LaFS0.25Se0.75 is known to have a band gap of approximately 2.28 eV. How wide is the band gap in LiCu₃TiSe₄? It's 1.86 eV.